Some typical values of the band gap are 1.82 eV for Co(SbO₃)₂, 0 eV for Co₃In₂S₂, 0 eV for CoS₂, 0 eV for CoIn₈Y₂, 0 eV for PtCoO₂, 0 eV for YGa₅Co, 2.42 eV for CoTeO₄, 0.17 eV for CoSb₂, 0 eV for CoGa₃ and 0 eV for Ti₃Co.